Experimental results

CeIrIn5 (P4/mmm, at 295 K, by high-pressure x-ray diffraction, on a powder) | experimental | pressure derivative of the bulk modulus 5.04